KInSn2S6 (E_g = 2.17 eV) is a semiconductor.

Mercuric sulfide (HgS) (E_g = 2.0 eV) is a semiconductor.

With a band gap of approximately 2.67 eV, CdGa2S2Se2 is a semiconductor.

Na6Cd7S10 has a 2.62 eV band gap.

The band gap in sodium thiophosphate (Na3PS4) amounts to about 4.05 eV.

InSb2S4Cl is a semiconductor with a band gap of 1.8 eV.

Cu3HoS3 and SrCdGeS4 have band gaps of 1.65 and 2.6 eV, respectively.

The valence and conduction bands of Ba2FeBiS5 are separated by 1.28 eV.

Yttrium(III) sulfide has a 2.58 eV band gap.